{"formula": "CdTe (F-43m, film, 300 K): Band gap (first heavy-hole to first conduction subband) at 300 K of a (001) superlattice of 67 A HgTe wells (about 21 cation planes) and 60 A Cd-rich barriers (about 19 planes). The barriers are not pure CdTe but Hg(1-x)Cd(x)Te with mean x about 0.63", "source": "measured", "value [meV]": 120}
{"formula": "WS2 (P63/mmc, film, 1 layer): Zero-phonon energy of the occupied in-gap level of an isolated, negatively charged C atom on an S site in monolayer WS2, relative to the Fermi level set by the graphene/SiC substrate (negative is below it)", "source": "measured", "value [meV]": -190}
{"formula": "CaMnO3 (Pnma, polycrystal, 7 K): Energy of the peak in the powder-averaged spin-wave (magnon) spectrum of G-type antiferromagnetic CaMnO3 at 7 K, an excitation energy above the ordered ground state set by the Mn-Mn exchange", "source": "measured", "value [meV]": 19.5}
{"formula": "LaTiO3 (Pnma, film): Arrhenius activation energy of the hole concentration (from resistivity and thermopower; evidence of an open Mott gap, not the gap itself) in a coherent pseudocubic (001) LaTiO3 film under +0.58% (tensile) biaxial misfit strain on NdScO3", "source": "measured", "value [meV]": 63}
{"formula": "EuCd2Sb2 (P-3m1, 4.2 K): decrease of the band gap in a magnetic field of about 2 T", "source": "measured", "value [meV]": 45}
{"formula": "AlSb (F-43m): Binding (ionisation) energy of the Te donor in AlSb from the Hall effect: depth of the donor level below the conduction band minimum (positive = inside the gap), dilute doping", "source": "measured", "value [meV]": 68}
{"formula": "CoSb3 (Im-3, polycrystal): Depth of the Ni donor level below the conduction band edge of CoSb3, with 0.1% of the Co replaced by Ni", "source": "measured", "value [meV]": 24.2}
{"formula": "Si (Fd-3m): Transport band gap of Si after the change from the diamond structure to BC8 (Si-III, Ia-3), from a fit of conductivity to exp(-Eg/2kT) between 180 and 300 K: 30 ± 8 meV. This is the gap of the BC8 phase itself, not a difference; it is narrower than diamond Si's 1.1 eV", "source": "measured", "value [meV]": 30}
{"formula": "P (Cmce, nanostructure, 5 layers): Work function of the gold substrate minus that of a five-layer black phosphorus sheet lying on it (positive means the sheet's is lower); 665 ± 21 meV, against 693 meV for thick flakes, so the work function rises on thinning", "source": "measured", "value [meV]": 665}
{"formula": "Ge(BiTe2)2 (R-3m, 4 K): Energy of the surface Dirac point relative to the Fermi level (positive = above it; not a band gap) with 50% of the Bi in GeBi2Te4 replaced by Sb, from the tunnelling dI/dV minimum; it is -280 meV without Sb", "source": "measured", "value [meV]": 230}
{"formula": "LiZnP (F-43m): Depth below the conduction-band edge of the native donor level in LiZnP that the authors assign to the phosphorus vacancy (positive means inside the gap, below the edge; vacancy concentration not given)", "source": "measured", "value [meV]": 110}
{"formula": "PbSe (Fm-3m, film): Depth below the conduction-band edge of a deep level in the gap, attributed by the authors most probably to Se vacancies: the zero-temperature intercept of the fit E = 130 + 0.32 T meV (positive means below the edge; the level lies close to the valence-band top)", "source": "measured", "value [meV]": 130}